Cs2HgSn3Se8
Band gap: 1.96 eV

Pb0.8Sn0.2S
Band gap: 1.22 eV